Table 7. Band gap of some solids
Material	$E_g$ (eV)
SrGe3	0
UCu2Ge2	0
Li2In2GeSe6	2.3
Cu0.675Ga0.62Ge0.365S2	2.24
Sr0.25Pb1.75GeSe4	1.45
Li2GeTeO6	4.65